Reported measurements

| composition | value [A], experimental |
|---|---|
| Ti (P63/mmc, film): In-plane lattice constant a of the hcp Ti layers in a Nb-rich Ti(0001)/Nb(011) multilayer whose layers are thick enough for Ti to stay hcp rather than turn bcc | 2.95 |
| Pt (Fm-3m): Cubic lattice constant of fcc Pt at ambient pressure and room temperature (the uncompressed reference of a hydrostatic compression series to 21.4 GPa) | 3.9227 |